{"formula": "NaAlSi (P4/nmm, powder, 295 K): Lattice constant c at 0.25 GPa and room temperature (absolute value; lowest point of a diamond-anvil compression run, in which c falls with pressure)", "source": "measured", "value [A]": 7.4}
{"formula": "K2PdCl4 (P4/mmm): Pd-halogen bond length, averaged over the shared Cl/Br site, with 56% of the Cl replaced by Br", "source": "measured", "value [A]": 2.3934}